Niobium tetratelluride (NbTe₄) is a metallic conductor, and has no band gap.

What is the band gap of niobium diboride? It has none, as it is a metal.

Another example is strontium yttrium niobate, with a band gap of 3.9 eV.

Another example is Pb₃Nb₂O₈, with a band gap of 2.72 eV.

PtNb is a metal (Eg = 0 eV).

LiNb0.75Ta0.25O3's band gap is 4.1 eV.

What is the band gap of Nb₃Se₅Cl₇? It is 1.49 eV.

Dysprosium niobate's band gap is 4.93 eV.

Triniobium octabromide (Nb₃Br₈) possesses a band gap of 0.37 eV.

Nb₃Bi has a band gap of 0 eV. It is a metal.